Some typical values of the gap are 4.0 eV for BaMg₃SiN₄ and 0 eV for MgB₂.